Some typical values of the gap are 1.2 eV for OsP₂, 0 eV for SrOs₄Sb₁₂, 0 eV for OsZrP and 0.1 eV for NaOsO₃.